Table 9. Band gap of some solids
Material	Eg (eV)
americium	0
argon	14.2
K₂SnAs₂S₆	1.89
magnesium silicon arsenide	1.83